For Pu2TeO2, $E_g$ = 0.65 eV.

La3Pt4 is a metal, with no energy gap.